The band gap in Co2O3 amounts to about 1.8 eV. BaCo2Al9 is a metal, with no band gap. For Co9S8, the band gap is zero. UCoSn has a band gap of 0 eV. It is a metal. La(CoB)2 is metallic, so its band gap is 0 eV. LaCoAsO is a metallic conductor, and has no band gap. U2Co3Si5 is a metal (E_g = 0 eV). Li2Co(WO4)2 is a semiconductor whose band gap is 2.96 eV. CoGeY has no band gap: it is a metal. Co(SiP)3 exhibits a band gap of around 1.46 eV.